| Compound | Eg (eV) |
|---|---|
| CsGaS3 | 2.78 |
| Cs2SnS14 | 2.44 |
| CsGaSnS4 | 3.02 |
| CsBaAsS4 | 2.91 |